Table 5. Energy gap of some solids
Material	Eg (eV)
SnS0.83Se1.17	1.53
Bi₂S₃	1.3
LiEuAsS₃	2.0
Pb₅Sb₄S₁₁	1.32
Tb₄GaSbS₉	2.44
LaGaS₂O	3.0